{"formula": "RbScP2(HO4)2 (P21/c, 295 K)", "source": "experimental", "unit cell": "a = 5.321 Å, b = 8.922 Å, c = 14.758 Å"}
{"formula": "Sc5Co4Si10 (P4/mbm)", "source": "experimental", "unit cell": "a = 12.01 Å, c = 3.936 Å, 14.94 Å³ per atom"}
{"formula": "Al2O3 (Pna21)", "source": "experimental", "unit cell": "a = 4.844 Å, b = 8.33 Å, c = 8.955 Å, 9.03 Å³ per atom"}
{"formula": "Mo0.91W0.09Te2 (Pmn21, orthorhombic Td)", "source": "experimental", "unit cell": "a = 6.311 Å, b = 3.469 Å, c = 13.894 Å"}
{"formula": "CeSi2Au2 (I4/mmm)", "source": "experimental", "unit cell": "a = 4.301 Å, c = 10.212 Å, 18.89 Å³ per atom"}
{"formula": "Ga3PO7 (R3m, 293 K)", "source": "experimental", "unit cell": "a = 7.897 Å, c = 6.757 Å, 11.06 Å³ per atom"}
{"formula": "Cs2Li2TiO4 (P-1, powder)", "source": "experimental", "unit cell": "a = 5.826 Å"}
{"formula": "SnH7C3ClO (P21/c, 150 K)", "source": "experimental", "unit cell": "11.52 Å³ per atom"}
{"formula": "C12H16AuS8 (P1, 293 K)", "source": "experimental", "unit cell": "12.58 Å³ per atom"}
{"formula": "ScSnPd2 (Fm-3m)", "source": "experimental", "unit cell": "a = 6.503 Å, 17.19 Å³ per atom"}
{"formula": "YSF (P63/mmc)", "source": "experimental", "unit cell": "a = 4.051 Å, c = 16.67 Å"}
{"formula": "CaC6 (R-3m, powder)", "source": "experimental", "unit cell": "a = 4.33 Å, c = 13.593 Å"}
{"formula": "SrCu2B2O6 (I-42m, 100 K)", "source": "experimental", "unit cell": "a = 8.991 Å, c = 6.648 Å, 12.21 Å³ per atom"}
{"formula": "AgAl(HAsO4)2 (C2/c, KSc(HAsO4)2 type, monoclinic, C2/c setting, 293 K)", "source": "experimental", "unit cell": "a = 7.842 Å, b = 9.937 Å, c = 8.686 Å"}
{"formula": "EuRh3Ge7 (R-3c)", "source": "experimental", "unit cell": "a = 7.892 Å, c = 20.718 Å"}
{"formula": "Zn2PH2CO7 (P21/c, 293 K)", "source": "experimental", "unit cell": "10.17 Å³ per atom"}